How wide is the gap in Cd2NF? It's 2.48 eV.

The gap in CsIO2F2 amounts to around 4.5 eV.

Consider Sn3PO5F, which has a gap of about 3.62 eV.

Take the gap of TaO2F to be approximately 4.1 eV.

ZnF2 has a gap of 7.0 eV.

K2SiF6 is an insulator. Its gap is 9.6 eV.